| Crystal | Band gap (eV) |
|---|---|
| Cu2BaSiSe4 | 2.62 |
| Cu3GdS3 | 1.62 |
| KZrCuS3 | 1.4 |
| Cu2CdGeS0.8Se3.2 | 1.45 |